The band gap of TaP is 0 eV, as it is metallic. Zn3Ta2O8 exhibits a band gap of about 4.5 eV. Ti0.2Ta0.8S2 is a metal (E_g = 0 eV). Consider Sr2Ta2O7, which has a band gap of 4.6 eV. Bi2InTaO7 is a semiconductor whose band gap is approximately 2.81 eV. With a band gap of approximately 4.6 eV, La3TaO7 is a wide-gap material.